FeAgO2 has a wider band gap (1.82 eV) than In2FeS4 (1.38 eV).

YbFe2Al10 is metallic, so its band gap is 0 eV.

Another example is BaFe2Se3, with a band gap of 0.25 eV.